The band gap of Gd2SiO5 is 5.95 eV.

Rb2Gd4Cu4S9 is a semiconductor with a band gap of 1.94 eV.